Take the energy gap of Bi3O4Cl to be approximately 2.8 eV.

The energy gap in LiCoPO4 amounts to 4.6 eV.